compound, source, band gap [eV]
"FeSi2 (Cmce, beta (orthorhombic), optical transmission, 4 K)", lab-measured, 0.81
CaS (Fm-3m), lab-measured, 4.5
"Na2GeSe3 (P21/c, absorption edge in optical transmission)", lab-measured, 2.6
"MoSe2 (P63/mmc, monolayer, scanning tunnelling spectroscopy, 6 K)", lab-measured, 2.17